For TaGeSi, the gap is zero. The conduction band of MgTa2O6 lies 4.28 eV above its valence band.